| Compound | E_g (eV) |
|---|---|
| K2SrTa2O7 | 3.8 |
| Sr2GaO3CuSe | 1.86 |
| La3GaS5O | 2.3 |
| NiWO4 | 2.97 |
| BaTi4O9 | 3.7 |
| Ag2Mo2O7 | 2.63 |
| Tl2Mn2O7 | 1.6 |
| Sr2IrO4 | 0.62 |
| Sr2Ta2O7 | 4.6 |
| CeORuP | 0 |